PtGa₂ has a band gap of 0 eV. It is a metal. For In0.14Ga0.86Sb, E_g = 0.55 eV.